- TiZn2O4 (Fd-3m, 298.15 K): standard entropy (lab-measured) 143 J/(mol K)
- C (Fd-3m, 298.15 K): standard entropy (lab-measured) 2.4 J/(mol K)
- MnO (Fm-3m, 298.15 K): standard entropy (lab-measured) 60 J/(mol K)
- Bi8Se9 (R-3m, powder, 298 K): standard entropy (lab-measured) 880 J/(mol K)
- SrCO3 (Pnma, 298.15 K): standard entropy (lab-measured) 100 J/(mol K)
- Ag2SO3 (P21/c, 298 K): standard entropy (lab-measured) 158 J/(mol K)
- NaAlSi2O6 (C2/c, 298.15 K): standard entropy (lab-measured) 134 J/(mol K)
- ThS (Fm-3m, 298.15 K): standard entropy (lab-measured) 70 J/(mol K)